Experimental results

## GdN (Fm-3m, film, 13 nm): Low-temperature plateau of the field-cooled magnetisation of a 13 nm AlN-capped GdN film in a 200 Oe in-plane field, too weak to saturate it fully; lower than the 5.5 muB per Gd of an 80 nm film
Lab-measured results
value: 4.5 muB per Gd